Experimental results

Researchers measured Mg2TiO4 (Fd-3m, powder, cubic inverse spinel, 300 K) and found that its bulk modulus is 148 GPa.
Researchers measured Ba4Ru3O10 (Cmce) and found that its bulk modulus is 113 GPa.
Researchers measured Na2Ga6Te10 (R32, ceramic, filled beta-Mn type, Na2Ga6Te10 type, 298 K) and found that its bulk modulus is 20 GPa.
When FeS (P-62c, 300 K) is measured, the bulk modulus is 82 GPa.
Researchers measured Fe0.94O (Fm-3m) and found that its bulk modulus is 153 GPa.
When NaF (Fm-3m) is measured, the bulk modulus is 48 GPa.
Researchers measured Zn0.84Fe0.16Se (F-43m, zinc-blende (B3)) and found that its bulk modulus is 59 GPa.
When GaTe (C2/m) is measured, the bulk modulus is 36 GPa.